Gap
- ErNi2B2C: 0 eV
- strontium nickel tungstate: 3.17 eV
- Bi3Ni: 0 eV
- potassium trifluoronickelate (KNiF3): 6.2 eV
- dinickel silicide (Ni2Si): 0 eV
- nickel disulfide (NiS2): 0.27 eV
- nickel niobate: 2.2 eV
- U3Ni3Sn4: 0 eV
- La2Ni2In: 0 eV
- LaNi2P2: 0 eV